EuAgSeF's band gap is approximately 2.11 eV. EuSe's band gap is 1.8 eV. EuNi2P4 is metallic, so its band gap is 0 eV. How wide is the band gap in EuMn2P2? It's 0.68 eV. It takes 2.54 eV to lift an electron across the band gap of Li2EuGeS4. Lu2EuSe4 has a 1.7 eV band gap. Eu(MgBi)2 is a narrow-gap material with a band gap of about 0.3 eV. EuCo2Si2 has no band gap: it is a metal. Eu2MnGe2S6O exhibits a band gap of 2.34 eV. CsEuCl3's band gap is about 2.91 eV.